Bandgap
- Tl3AsSe3: 1.3 eV
- Zn0.51Mn0.49Ga2Se4: 2.38 eV
- Li2BaGeSe4: 2.4 eV
- Tl2CdGeSe4: 1.71 eV
- GeSe2: 2.5 eV
- Mg(ScSe2)2: 2.3 eV